Another example is Hg3Te2I2, with an energy gap of 1.93 eV. MnCdTe2 exhibits an energy gap of about 2.1 eV.